Another example is NaRhO2, with a gap of around 1.8 eV.

Na0.75Cu0.25In5S8's gap is around 1.85 eV.